Task: give the experimental result for CeMg12 (I4/mmm, tetragonal).
Answer: unit cell a = 10.33 Å, c = 5.96 Å

Task: give the experimental result for As3W2 (C2/m, powder, 295 K).
Answer: unit cell a = 13.32 Å, b = 3.28 Å, c = 9.59 Å

Task: give the experimental result for Ho3Cu4Sn4 (Immm, powder).
Answer: unit cell a = 4.42 Å, b = 6.91 Å, c = 14.57 Å

Task: give the experimental result for Al0.87In0.13N (P63mc, 55 nm).
Answer: unit cell c = 5.06 Å

Task: give the experimental result for Lu2MnCoO6 (P21/c, powder, 295 K).
Answer: unit cell a = 5.16 Å, b = 5.54 Å

Task: give the experimental result for C3H5O2N2 (P-1, 293 K).
Answer: unit cell 9.4 Å³ per atom

Task: give the experimental result for Ba2MgWO6 (Fm-3m).
Answer: unit cell a = 8.1 Å

Q: What unit cell has been measured for Ba0.776K0.224O2 (I4/mmm, 10 K)?
A: a = 3.81 Å, c = 6.81 Å.